Some typical values of the bandgap are 1.5 eV for Sn2SbS2I3, 0.17 eV for Cu2HgSnSe4, 0 eV for Sn (white), 0.38 eV for Ge0.825Sn0.175, 0.59 eV for Ge0.914Sn0.086, 0 eV for SbSn, 2.29 eV for Rb2SnBr5.5I0.5, 0.4 eV for zinc tin antimonide (ZnSnSb2), 0 eV for PdSn and 1.28 eV for Li2MnSn3S8.